Energy gap
- NaAsSe2: 1.87 eV
- Bi2Te2Se: 0.3 eV
- Gd4O4Se3: 1.46 eV
- Pb2VO2(SeO3)2Cl: 2.41 eV
- CsCdTbSe3: 2.67 eV
- Ga0.90In0.10Se: 1.92 eV